Bandgap
- Mg3Sb1.4Bi0.6: 0.27 eV
- Ga0.2In0.8Sb: 0.23 eV